Barium silicide possesses a band gap of about 1.3 eV. What is the band gap of barium titanium selenide (BaTiSe₃)? It is 0.2 eV. The valence and conduction bands of BaGa₂SnSe₆ are separated by 1.95 eV. BaSnS₂ (Eg = 2.4 eV) is a semiconductor. Consider BaZn(TeO₃)Cl₂, which has a band gap of around 4.48 eV. The conduction band of BT4 lies around 3.7 eV above its valence band.